Consider Mg2Ge0.8Si0.2, which has a bandgap of around 0.71 eV.

The bandgap in Mg₂CoH₅ amounts to around 2.0 eV.